BaBrI exhibits a band gap of around 5.58 eV.

It takes 7.5 eV to lift an electron across the band gap of sodium bromide (NaBr).

For CsCu₂Br₃, the band gap is 3.89 eV.

The accepted value for the band gap of Cs₂TiBr₂I₄ is approximately 1.04 eV.

Cs2SnCl2.68Br3.32 is a wide-gap material. Its band gap is 3.55 eV.

The accepted value for the band gap of cesium lithium yttrium bromide (Cs₂LiYBr₆) is around 5.7 eV.